InCuSeS is a semiconductor. Its band gap is around 1.2 eV. CuAlBr2Cl2 is known to have a band gap of 4.39 eV. The band gap of CsCuZrS3 (1.42 eV) is narrower than that of Cu2MgSnS4 (1.6 eV). With a band gap of approximately 2.67 eV, CuAlSe2 is a semiconductor. Cu0.9Ni0.1 is a metal, with no band gap.